| Material | Energy gap (eV) |
|---|---|
| LaSF | 2.8 |
| NaSb3F10 | 5.0 |
| LaS0.108Se0.892F | 2.23 |
| MnF2 | 9.0 |
| LaS0.813Se0.187F | 2.53 |
| KNiF3 | 6.2 |